Mg2SiO4 (Imma): Volume of the conventional cell (8 formula units) at a hydrostatic pressure of 7.30 GPa, down from 538.21 Å^3 at ambient pressure | experimental | value 517.73 Å^3
FeSi (P213, powder, 40 K): Cubic unit-cell volume (4 formula units) at 40 K with 10% of the Fe replaced by Ni; slightly larger than the 89.6106 Å^3 of undoped FeSi in the same study | experimental | value 89.624 Å^3